Band-gap energy
- Hg₄BiS₂Cl₅: 2.52 eV
- sulphur (S): 2.6 eV